Laboratory data

Experiment gives WC (P-6m2, ceramic, hexagonal WC) a unit cell of a = 2.906 Å, c = 2.837 Å.
Experiment gives ZnP2H2O6 (R-3) a unit cell of a = 21.128 Å, c = 7.769 Å, 15.17 Å³ per atom.
Experiments find that DyOBr (P4/nmm, powder, tetragonal layered, DyOCl-type, 300 K) has a unit cell of a = 3.857 Å, c = 8.224 Å.
Experiments find that SrFe2Se2O (Pmmn, powder, 10 K) has a unit cell of c = 6.531 Å.
Experiments find that SrPo (Fm-3m) has a unit cell of a = 6.796 Å.
Experiments find that SrRuO3 (Pnma, powder, 300 K) has a unit cell of a = 5.534 Å.
Experiments find that Ca2Ga2SiH2O8 (I-4) has a unit cell of a = 8.934 Å, c = 8.934 Å, 11.89 Å³ per atom.
Experiment gives Sr3CdPtO6 (R-3c, 293 K) a unit cell of a = 9.641 Å, c = 11.594 Å, 14.14 Å³ per atom.